Sc₆FeTe₂ is a metal, with no band gap. PrScO₃ is a wide-gap material. Its band gap is 4.74 eV. The band gap of ScP is 1.1 eV. Sr₂ScO₃F is characterized by a band gap of around 5.38 eV. For Sc₃Rh, the band gap is zero. ScSi is a metal, with no band gap.